KV3Sb5 is a metal (Eg = 0 eV).

Another example is VMoO5, with a bandgap of approximately 1.6 eV.

V5Ge3 is a metallic conductor, and has no bandgap.

What is the bandgap of Sr2V2Se3O13? It is 2.96 eV.

The conduction band of ScV0.6P0.4O4 lies approximately 3.2 eV above its valence band.

ZrV2 has no bandgap: it is a metal.